How wide is the band gap in Se0.5Te0.5? It's around 0.75 eV. The valence and conduction bands of Cs4HgSe4HO0.5 are separated by around 1.7 eV.